For Nb₃Pb, the band gap is zero. What is the band gap of Nb₄N₃? It has none, as it is a metal. Nb₂Pt has a band gap of 0 eV. It is a metal. NbSe₃ is metallic, so its band gap is 0 eV. For NbBe₁₂, the band gap is zero. What is the band gap of NbTe₂? It has none, as it is a metal. It takes 2.3 eV to lift an electron across the band gap of Nb₂SnO₆. Nb₃Br₈'s band gap is about 0.37 eV. For Nb₂B₅, the band gap is zero. The band gap of Al₃Nb is 0 eV, as it is metallic.